Table 1. Energy gap of some solids
Material	$E_g$ (eV)
DyMo6Se8	0
RbMoO3(IO3)	3.1
Mo4P3	0
Mo3Tc	0
Sr2CaMoO6	2.7
LuMo6Se8	0